Consider Cs2HgGe3S8, which has a band gap of about 3.27 eV.

Cs3Bi2Br4.48Cl4.52 is a semiconductor with a band gap of 2.78 eV.